What is the forbidden gap of CrSi2? It is approximately 0.35 eV. The forbidden gap of ErCrO3 is around 3.28 eV. Going from Cr2Ge2Te6 to Cr2O3, the forbidden gap rises from 0.6 eV to 3.4 eV. CrI3 has a 1.2 eV forbidden gap. CrAg(PS3)2 possesses a forbidden gap of around 1.32 eV. The valence and conduction bands of DyCrO3 are separated by 3.28 eV. CuCr2S4 has no forbidden gap: it is a metal. For Cr3C2, the forbidden gap is zero. GdCrO3's forbidden gap is about 3.21 eV.